Laboratory data

composition	Curie temperature (measured) [K]
Ni (Fm-3m, roughly, by ac calorimetry, on a single crystal)	631